Band gap
- Ba₃GeS₅: 3.0 eV
- Ba₈Sn₄S₁₅: 2.31 eV
- Ag₂BaGeS₄: 2.12 eV
- BaAl₂S₄: 4.1 eV
- BaZn(SeO₃)₂: 3.8 eV
- ZnBaOS: 3.9 eV
- Ba4Hf1.056Zr2.944S12: 1.88 eV
- Ba₂SnSe₃F₂: 2.49 eV
- BaSrInO₃F: 4.08 eV
- BaFe1.79Se3: 0.3 eV